The band gap of EuGePt is 0 eV, as it is metallic.

The band gap of Co2GeO4 is 3.16 eV.

LaPt4Ge12 has no band gap: it is a metal.

Take the band gap of MgGeO3 to be approximately 5.68 eV.

Ta5Ge3 is a metal (E_g = 0 eV).

LaNi2Ge2 is metallic, so its band gap is 0 eV.

Ba3GeS5 is a semiconductor. Its band gap is approximately 3.0 eV.

CuGe2P3 is a semiconductor. Its band gap is about 0.9 eV.

AgAlGeSe4 is a semiconductor. Its band gap is approximately 2.02 eV.

E_g(Pb0.91Ge0.09Se) = 0.28 eV.